It takes about 0.46 eV to lift an electron across the energy gap of dicalcium plumbide. CsPbBr0.9Cl2.1 is a semiconductor whose energy gap is approximately 2.72 eV. For Pb3Ca, the energy gap is zero. The conduction band of Pb4(BO3)2SO4 lies around 3.65 eV above its valence band. PbFe2Te4 exhibits an energy gap of approximately 0.55 eV. Pb9Sb8S21 is a semiconductor whose energy gap is 1.5 eV.